Table 3. Bandgap of some solids
Material	Eg (eV)
HgI2 (tetragonal)	2.13
cadmium diiodide (CdI2)	3.5
Cs2Au2I6	1.31
caesium iodate (CsIO3)	4.2
BiBr0.5I0.5	0.1
BiOBr0.625I0.375	1.84